RbAu(IO3)4
Forbidden gap: 2.5 eV

Re
Forbidden gap: 0 eV

ReSi2
Forbidden gap: 0.13 eV

Re2Y
Forbidden gap: 0 eV

NbRe
Forbidden gap: 0 eV

Re24Sc5
Forbidden gap: 0 eV

Mo2Re
Forbidden gap: 0 eV

V3Re7
Forbidden gap: 0 eV

ReSi1.75
Forbidden gap: 0.15 eV

Re2Zr
Forbidden gap: 0 eV